| Crystal | Band gap (eV) |
|---|---|
| CuTe2Cl | 1.2 |
| CsHfCuS3 | 1.7 |